AgInGeSe₄ exhibits a band gap of about 1.58 eV.

For Ga0.75In0.25Sb, $E_g$ = 0.5 eV.

CsInSe₂ is known to have a band gap of 2.81 eV.

Ce₂PdIn₈ is a metallic conductor, and has no band gap.